For Cr3Rh, the band gap is zero.

Rh4Sn13Sr3 has a band gap of 0 eV. It is a metal.

URhIn5 is a metal, with no band gap.

CeBRh3 has a band gap of 0 eV. It is a metal.

RhAs2 is a semiconductor. Its band gap is 1.15 eV.

Another example is LuRhO3, with a band gap of 2.2 eV.